Going from CsHfCuS3 to Cs4Cd(BiCl6)2, the bandgap rises from 1.7 eV to 3.2 eV.

Take the bandgap of Cs5P5Se12 to be around 2.17 eV.

Cesium titanium iodide (Cs2TiI6) is characterized by a bandgap of 1.02 eV.